Some typical values of the forbidden gap are 4.77 eV for CsH₃(SeO₃)₂ and 3.62 eV for Sn₃PO₅F.